Cd₂Re₂O₇ has no bandgap: it is a metal. Zn0.5Mg0.5Ga2O4 has a 4.75 eV bandgap. The accepted value for the bandgap of CdSiO₃ is approximately 5.1 eV. How wide is the bandgap in Gd₂Sn₂O₇? It's 4.9 eV.